BS is known to have a bandgap of 3.1 eV.

The bandgap is 2.91 eV in Ba4Ge3S9Cl2, against 2.52 eV in Cd4GeS6.

It takes around 1.0 eV to lift an electron across the bandgap of MnSb2S4.